Table 9. Band-gap energy of some solids
Material	E_g (eV)
LiIO₃	4.37
CaGdAlO₄	4.5
Li₂PdO₃	2.29
In₂O₃	2.8
Lu₃Al₅O₁₂	7.0
Y₃Sc₂Al₃O₁₂	6.0
KIO₃	4.02
Lu₃Ga₅O₁₂	5.53
Si₃(BiO₃)₄	4.35
Rb₃Na(MoO₄)₂	4.84